Experimental results

Experiment gives Ba3NaRu2O9 (Cmcm, 173 K) a unit cell of a = 11.728 Å, b = 20.354 Å, c = 14.486 Å, 14.41 Å³ per atom.